Ce4Si3S12's band gap is about 2.38 eV. What is the band gap of CeCoGe2? It has none, as it is a metal. Cd4SiS6's band gap is approximately 2.75 eV. Cd0.277Hg0.723Te possesses a band gap of 0.2 eV.